Experimental results

- Mo (Im-3m): Slope da/dx of the cubic lattice constant of Mo with the atomic fraction x of Nb replacing Mo, at the pure-Mo end (positive means expansion); linear term of the quadratic fit a = 3.1460 + 0.1192x + 0.0373x^2 A to X-ray data on alloys with 0, 25, 50, 75 and 100 at.% Nb: value (lab-measured) 0.1192 A per unit atomic fraction of Nb